| Crystal | $E_g$ (eV) |
|---|---|
| Pu₃S₄ | 0.5 |
| Sn₂S₃ | 1.1 |
| HgCr₂S₄ | 1.4 |
| LaSF | 2.8 |
| CuSbS₂ | 1.5 |
| Cs₂Ga₂S₅ | 2.91 |